Ti2GeC is a metal, with no band gap.

How wide is the band gap in LaTiO3? It's 0.2 eV.

Pb2Ti4O9F2 is a semiconductor with a band gap of approximately 3.0 eV.

Tb4Ti(SeO)4 (Eg = 0.33 eV) is a narrow-gap material.

The band gap of Fe10Ti10O35 (2.5 eV) is narrower than that of SrLa2Ti3O10 (3.14 eV).

What is the band gap of Ni0.3333TiS2? It has none, as it is a metal.

For TiSi, the band gap is zero.

For PbHg3Ti4O12, Eg = 2.12 eV.

TiGe2 has a band gap of 0 eV. It is a metal.